KAgTeS3 has a 2.4 eV forbidden gap. BaS has a forbidden gap of around 3.8 eV. What is the forbidden gap of ThSO? It is 2.22 eV. PdPS is a semiconductor with a forbidden gap of 1.4 eV. Take the forbidden gap of K4GeP4S12 to be 3.0 eV. The conduction band of Na2In2GeS6 lies about 3.17 eV above its valence band.